| Compound | Gap (eV) |
|---|---|
| Ba₂GdSbO₆ | 4.46 |
| lithium indate | 4.0 |
| LiNb0.11Ta0.89O3 | 4.01 |
| TiO₂ (rutile) | 3.0 |